Some typical values of the bandgap are 2.05 eV for Cs3Bi2I6Br3 and 3.53 eV for Cs2AgBr2I.